What is the forbidden gap of lithium iodate (LiIO3)? It is 4.37 eV. Li2MnO3 is known to have a forbidden gap of around 2.17 eV.